W (Im-3m, film): 5d orbital moment induced per W atom in a W/Fe multilayer, averaged over the W layer; negative means antiparallel to the Fe spin moment, and so parallel to W's own spin moment (the source gives neither the measured sample's layer thicknesses nor its interface orientation) | measured | value -0.016 muB per W atom